MgSO4(H2O) (C2/c, monoclinic kieserite type (alpha), 293 K) by measurement -> linear thermal expansion coefficient 11.4 10⁻⁶/K
KGd(WO4)2 (C2/c, powder, along b, 298 to 773 K) by measurement -> linear thermal expansion coefficient 2.8 10⁻⁶/K
LaNb0.8As0.2O4 (C2/c, 96% dense, 323 to 429 K) by measurement -> linear thermal expansion coefficient 9.4 10⁻⁶/K
BN (P63/mmc, hexagonal layered (h-BN), along c, 300 K) by measurement -> linear thermal expansion coefficient 38 10⁻⁶/K
TiC0.5N0.5 (Fm-3m, 298 to 1273 K) by measurement -> linear thermal expansion coefficient 8.8 10⁻⁶/K
NaFeO2 (R-3m, along a, at 300 K, by synchrotron x-ray diffraction, on a powder) by measurement -> linear thermal expansion coefficient 10.7 10⁻⁶/K
NaF (Fm-3m, 295 K) by measurement -> linear thermal expansion coefficient 34.2 10⁻⁶/K
Zn (P63/mmc, polycrystal, 298 K) by measurement -> linear thermal expansion coefficient 30.2 10⁻⁶/K